Measured properties

Eu2B2O5 (P21/c, powder) | experimental | unit cell c = 11.91 Å
Rb2TiSi6O15 (Cc) | experimental | unit cell 14.15 Å³ per atom
LuInAu2 (Fm-3m) | experimental | unit cell a = 6.822 Å, 19.84 Å³ per atom
V2.263Cr0.328Ti0.407O5 (C2/c) | experimental | unit cell a = 10.03 Å, b = 5.051 Å, c = 6.999 Å
Ni2P (P-62m, powder) | experimental | unit cell a = 5.893 Å, c = 3.402 Å
CuBr (F-43m) | experimental | unit cell a = 5.691 Å, 23.03 Å³ per atom
Nb3Pt (Pm-3n) | experimental | unit cell a = 5.156 Å, 17.13 Å³ per atom
K3HoV2O8 (P-3m1, 293 K) | experimental | unit cell a = 5.849 Å, c = 7.574 Å
H6C5N2 (P212121, 150 K) | experimental | unit cell a = 5.514 Å, b = 7.187 Å, c = 12.046 Å, 9.18 Å³ per atom
MgH4Cl2O2 (C2/m, 298 K) | experimental | unit cell 12.65 Å³ per atom
CuPt (Fm-3m) | experimental | unit cell a = 3.8 Å
K2C2 (I41/acd, powder, 10 K) | experimental | unit cell a = 7.569 Å, c = 14.521 Å
Tl4SnTe3 (I4/mcm) | experimental | unit cell a = 8.82 Å, c = 13.01 Å
Ti0.99Hf0.01O2 (I41/amd, nanostructure) | experimental | unit cell a = 3.792 Å, c = 9.52 Å
KAuN4O12 (P21/c) | experimental | unit cell 14.33 Å³ per atom
NdNbO4 (C2/c) | experimental | unit cell 13.22 Å³ per atom
SiC (F-43m, powder, 3C cubic zincblende) | experimental | unit cell a = 4.359 Å
Yb6ReO12 (R-3, Pr7O12 structure type, hexagonal setting, 300 K) | experimental | unit cell a = 9.637 Å, c = 9.173 Å
TiNi2Al (Fm-3m, powder, Heusler, fully ordered) | experimental | unit cell a = 5.895 Å
H6C6SO2 (P21/c, 100 K) | experimental | unit cell 10.35 Å³ per atom
MgGeN2 (Pna21, powder, 293 K) | experimental | unit cell a = 5.502 Å, b = 6.625 Å, c = 5.184 Å
CaZnAsHO5 (P212121) | experimental | unit cell a = 5.921 Å, b = 7.505 Å, c = 9.037 Å, 11.15 Å³ per atom
CrPbO4 (P21/c, powder, 4.5 K) | experimental | unit cell b = 7.406 Å
CH6O5N6 (P-1, 293 K) | experimental | unit cell 9.10 Å³ per atom
FeH4Br3N (P63, powder, 295 K) | experimental | unit cell a = 7.398 Å, c = 6.331 Å
C12Br10O (P-1, 100 K) | experimental | unit cell 20.41 Å³ per atom
BF3 (P-1) | experimental | unit cell 14.54 Å³ per atom
AgBiSe1.6S0.2Te0.2 (Fm-3m, 295 K) | experimental | unit cell a = 5.846 Å
Ba3DyRu2O9 (P63/mmc) | experimental | unit cell a = 5.88 Å, c = 14.506 Å, 14.48 Å³ per atom
Tm2In (P63/mmc, powder) | experimental | unit cell a = 5.274 Å, c = 6.621 Å
TiCl3 (C2/c) | experimental | unit cell 23.45 Å³ per atom
CoNb4Se8 (P63/mmc, 2x2 ordered Co-intercalated 2H-NbSe2, 5 K) | experimental | unit cell a = 6.904 Å, c = 12.321 Å